Some typical values of the band gap are 0 eV for Re2Zr, 0 eV for NiZr2, 0 eV for Zr3Au and 0.78 eV for SnZr0.58Ti0.42Se3.